E_g(KGaGeSe₄) = 2.32 eV.

What is the forbidden gap of Bi2Te2.1Se0.9? It is approximately 0.33 eV.

Pb₇Bi₄Se₁₃ exhibits a forbidden gap of 0.29 eV.

What is the forbidden gap of Sr1.31Pb0.69GeSe4? It is about 1.65 eV.